| Compound | $E_g$ (eV) |
|---|---|
| CeRhGe3 | 0 |
| lanthanum rhodate | 1.6 |
| Hf2Rh | 0 |
| PuRh3 | 0 |
| ytterbium dirhodium disilicide (YbRh2Si2) | 0 |
| LaRhIn5 | 0 |
| dirhodium phosphide | 0 |
| HfRh3 | 0 |
| B4Rh4Tm | 0 |
| La3Rh4Pb13 | 0 |